Lithium ruthenate is a narrow-gap material. Its energy gap is 0.11 eV.

The energy gap of Li₂MnO₃ is 2.17 eV.

Li₂MnSn₃S₈ has a 1.28 eV energy gap.

Li₂Cd₃(SeO₃)₄'s energy gap is about 4.88 eV.

Li₂BaGeSe₄ has a 2.4 eV energy gap.

LiMgP exhibits an energy gap of 2.43 eV.